The accepted value for the band gap of lead monotelluride is 0.31 eV.

The accepted value for the band gap of Ge3Bi2Te6 is approximately 0.24 eV.

Bismuth tellurochloride possesses a band gap of about 0.7 eV.

Consider CuTe2I, which has a band gap of 1.2 eV.

It takes 0.77 eV to lift an electron across the band gap of AuIn5Te8.

What is the band gap of BaCuTeF? It is 2.3 eV.

Take the band gap of Bi(SbTe2)3 to be approximately 0.17 eV.

Cd0.97Be0.03Te exhibits a band gap of 1.61 eV.

PbTe0.65Se0.35 is a narrow-gap material with a band gap of 0.3 eV.

With a band gap of around 1.1 eV, gallium(III) telluride (Ga2Te3) is a semiconductor.